The band gap is 1.68 eV for Ag2In2SiSe6, 0 eV for Fe3Si5Y2, 2.0 eV for SiSn2S4 and 0.6 eV for Mn4Si7.